OsSiZr is a metal, with no band gap. It takes around 0.9 eV to lift an electron across the band gap of OsAs2. OsP4 (E_g = 0.4 eV) is a narrow-gap material. AlOs is a metal, with no band gap.